What is the bandgap of Ce₅Rh₄? It has none, as it is a metal. The bandgap of CeFe₉Si₄ is 0 eV, as it is metallic.